NaAu(IO3)4 exhibits a forbidden gap of 2.6 eV.

Take the forbidden gap of PbHg3Ti4O12 to be 2.12 eV.

$E_g$(dilithium tetraborate) = 10.1 eV.

The forbidden gap in Li2TiTeO6 amounts to 3.67 eV.